The valence and conduction bands of Cu2ZnSn0.1Ge0.9S4 are separated by approximately 2.2 eV. For Hf3Fe(CuS4)2, E_g = 0.22 eV.